Table 9. Band gap of some solids
Material	$E_g$ (eV)
Ru2UZn20	0
Pr2Ru2O7	0.25
RuP4	0.38
YRuO3	0.07
PRuTi	0
Ru2Th	0
LiAg3(RuO3)2	0.1
B2Ru3Th	0
Ru2Ge3 (high-temperature)	0.34
LaRu4P12	0